Some typical values of the forbidden gap are 2.02 eV for Bi4Br3IO4, 2.75 eV for Bi2Sn2O7, 2.07 eV for HoFeO3, 2.18 eV for AgGaO2 (β), 1.92 eV for PbBi2O6, 2.23 eV for CuTaO3, 8.0 eV for KClO3, 0.5 eV for K2V3O8, 4.4 eV for CsNdTa2O7 and 1.55 eV for CaMnO3.